Measured properties

compound, source, unit cell
Mg0.37Zn0.63O (P63mc), lab-measured, c = 5.17 Å
"C2NS2Cl3 (P212121, 193 K)", lab-measured, "a = 5.953 Å, b = 10.224 Å, c = 10.975 Å, 20.87 Å³ per atom"
KCrAs2O7 (P-1), lab-measured, "a = 6.316 Å, b = 6.42 Å, c = 8.179 Å"
"GaBO3 (R-3c, 100 K)", lab-measured, "a = 4.566 Å, c = 14.176 Å"
Zr7Ni10 (Aea2), lab-measured, "a = 9.211 Å, b = 9.156 Å, c = 12.386 Å, 15.36 Å³ per atom"
"C7H5N (C2/c, 193 K)", lab-measured, 10.70 Å³ per atom
"EuAl3Si (I4/mmm, BaAl4-type tetragonal, Al/Si disordered on 4e, 300 K)", lab-measured, "a = 4.41 Å, c = 10.852 Å"
"Cu3As0.33Sb0.67S4 (I-42m, 293 K)", lab-measured, "a = 5.353 Å, c = 10.652 Å"
"KNdS2 (R-3m, 301 K)", lab-measured, "a = 4.163 Å, c = 21.9 Å, 27.39 Å³ per atom"
V8O15 (P-1), lab-measured, 9.90 Å³ per atom
"KHgSb (P63/mmc, powder)", lab-measured, "a = 4.78 Å, c = 10.22 Å"
"TiC0.33N0.67 (Fm-3m, 298 K)", lab-measured, a = 4.271 Å